Measured properties

Measurements on PrCo2P2 (I4/mmm, powder, for Pr, 1.5 K) yield an ordered moment of 2.8 μB. By experiment, one obtains for RbFeS2 (C2/c, powder, for Fe) an ordered moment of 1.8 μB. By experiment, one obtains for NaCrS2 (R-3m, O3-type layered, rhombohedral, for Cr) an ordered moment of 3 μB. By experiment, one obtains for MnF2 (P42/mnm, powder, for Mn) an ordered moment of 5.1 μB. Measurements on ScMn6Ge6 (P6/mmm, at 1.5 K, by neutron diffraction, on a powder, for Mn) yield an ordered moment of 2.1 μB. By experiment, one obtains for NiI2 (C2/m, for Ni, 4.2 K) an ordered moment of 1.6 μB. Measurements on BaMo(PO4)2 (C2/m, with a calculated covalent form factor, at 1.5 K, by neutron diffraction, on a powder, for Mo) yield an ordered moment of 1.4 μB. By experiment, one obtains for CeMnGe (P4/nmm, powder, for Mn, 295 K) an ordered moment of 2.3 μB. Measurements on Er2Si2O7 (P21/c, at 0.24 K, by neutron diffraction, on a powder, for Er) yield an ordered moment of 6.5 μB. Measurements on Cr0.868Fe0.132 (Im-3m, for Cr, 4.2 K) yield an ordered moment of 0.3 μB. By experiment, one obtains for Mn3Ni20P6 (Fm-3m, powder, for Mn, 4 K) an ordered moment of 4.7 μB. Measurements on RbVBr3 (P63cm, at a low temperature, by neutron scattering, for V) yield an ordered moment of 1.5 μB. By experiment, one obtains for UNiSn (F-43m, tetragonal antiferromagnetic phase, for U) an ordered moment of 1.6 μB. By experiment, one obtains for TbCrO3 (Pnma, for Tb) an ordered moment of 8.4 μB. Measurements on DyCuAs2 (P4/nmm, powder, ZrCuSi2 type, for Dy, 2.5 K) yield an ordered moment of 10 μB. Measurements on BaFe2As2 (Fmmm, orthorhombic low-temperature phase, for Fe) yield an ordered moment of 0.93 μB.